Table 9. Band gap of some solids
Material	E_g (eV)
NdZnAsO	1.9
zinc diarsenide (ZnAs₂)	0.92
arsenic(III) oxide	4.0
AsI₃(S₈)₃	2.31
Ba2As1.25Sb0.75S5	1.82
zinc germanium arsenide (ZnGeAs₂)	1.15